Band gap
- Cd0.9432Zn0.0568Te: 1.55 eV
- MnTe: 1.3 eV